What is the bandgap of Ca₂Ge₇O₁₆? It is 5.5 eV. The bandgap of CaLa₂S₄ is 2.7 eV. CaPd₂P₂ is metallic, so its bandgap is 0 eV. CaNi₂ is metallic, so its bandgap is 0 eV. For Ba₂CaWO₆, E_g = 3.6 eV. CaFeOS possesses a bandgap of around 1.43 eV.